formula, source, nanoindentation hardness [GPa]
"Ti0.66Ta0.33V0.01C (Fm-3m, load 0.006 N)", experimental, 32